The conduction band of Cu2MnSnSe4 lies 0.88 eV above its valence band.

Eg(ScCuCa0.01O2) = 3.91 eV.

Eg(CuAlBr4) = 4.39 eV.

The conduction band of CsHfCuS3 lies 1.7 eV above its valence band.

The conduction band of Cu2.03Zn1.04Ge0.66Si0.31Se4 lies 1.47 eV above its valence band.

The band gap of NbCu3Se4 is 2.14 eV.